Measured properties

As measured, Ca3TaGa3(SiO7)2 (P321, along c) is found to have a static permittivity of 21.8.

As measured, LaClO (P4/nmm, nanostructure, along c) is found to have a static permittivity of 10.8.